| Crystal | Band-gap energy (eV) |
|---|---|
| calcium nitride (Ca3N2) | 1.55 |
| CoC2(SN)2 | 3.2 |
| C4H8N2O3 | 4.95 |
| zinc nitride fluoride | 2.8 |
| Zn2NCl | 3.21 |
| Nb4N3 | 0 |
| titanium nitride | 0 |
| Bi2O2NCN | 1.8 |
| RbTaN2 | 2.5 |
| manganese carbodiimide (MnCN2) | 3.4 |